CsZnLaTe3 exhibits an energy gap of approximately 2.12 eV.

The accepted value for the energy gap of Cu0.88Ag0.1InTe2 is around 0.96 eV.

Rubidium hexachlorotellurate(IV) (Eg = 2.38 eV) is a semiconductor.

Co2Ge3Te3 is a semiconductor whose energy gap is 0.77 eV.